For YbMo6Se8, the forbidden gap is zero. Another example is NaYbS2, with a forbidden gap of about 2.7 eV.